| Crystal | Eg (eV) |
|---|---|
| La2Te3 | 1.4 |
| ZrTe5 | 0.07 |
| CsCdInTe3 | 1.78 |
| TlFeTe2 | 0.42 |
| CsBi4Te6 | 0.1 |
| Ba3Ge2O4Te3 | 2.08 |
| TlInTe2 | 0.86 |
| Pd5Te | 0 |
| Pt3Te4 | 0 |
| AuTeI | 0.9 |